MgSiAs2 exhibits a bandgap of 1.83 eV.

The bandgap of Na4MgSi2Se6 (2.85 eV) is narrower than that of MgO (7.8 eV).

LaMgZn2 has a bandgap of 0 eV. It is a metal.

What is the bandgap of LaMg? It has none, as it is a metal.

$E_g$(Mg2PN3) = 5.0 eV.

Mg2Ge0.2Si0.8 has a bandgap of 0.79 eV.

With a bandgap of 4.14 eV, MgAl2S4 is a wide-gap material.

Mg3Sb1.1Bi0.9 possesses a bandgap of 0.24 eV.

Take the bandgap of Mg(ScSe2)2 to be around 2.3 eV.